Reported measurements

composition, source, effective paramagnetic moment [μB]
"Ce2Ge5Rh3 (Ibam, fitted above 100 K, from a Curie–Weiss fit, on a polycrystal)", measured, 2.6